The band gap in RhSeCl amounts to around 1.4 eV.

PuRh2 is a metal, with no band gap.

What is the band gap of LiGa2Rh? It has none, as it is a metal.

For Rh7B3, the band gap is zero.

MoRh2 has no band gap: it is a metal.

The band gap of CeRhAl4Si2 is 0 eV, as it is metallic.

The valence and conduction bands of rhodium diarsenide (RhAs2) are separated by 1.15 eV.

Rh2Ga9 has no band gap: it is a metal.

What is the band gap of ErB4Rh4? It has none, as it is a metal.

LaRhSi3 is metallic, so its band gap is 0 eV.